The band gap is 2.2 eV for BaCu3GaS4, 3.18 eV for Ba2ZnS3, 1.94 eV for BaHf0.54Zr0.46S3, 4.43 eV for barium molybdate (BaMoO4), 0.59 eV for Ba2Mn2Sb2O, 4.07 eV for Ba3LaNb3O12, 2.17 eV for BaHfN2, 0 eV for BaPtSi3, 1.92 eV for Ba2InSbSe5 and 0.64 eV for Ba2Cr4GeSe10.